For Ti2Co, the band gap is zero.

Consider CoP2, which has a band gap of 0.34 eV.

The band gap of BaCo2As2 is 0 eV, as it is metallic.

Ba2CoO2Ag2Se2 is a semiconductor with a band gap of 1.49 eV.

PuCoGa5 is a metal (Eg = 0 eV).

CoSb2 is characterized by a band gap of 0.17 eV.

CoBi3 is metallic, so its band gap is 0 eV.

CoPS (Eg = 0.4 eV) is a narrow-gap material.

Y2Co17 is metallic, so its band gap is 0 eV.

CoSbS (Eg = 0.69 eV) is a semiconductor.